The band-gap energy is 3.66 eV for Nd3WO6Cl3, 3.21 eV for silver(I) tungstate (Ag2WO4), 3.1 eV for sodium tetratungstate, 4.3 eV for KY(WO4)2, 3.5 eV for CsHf0.5W1.5O6 and 3.34 eV for Ba1.25Sr0.75ZnWO6.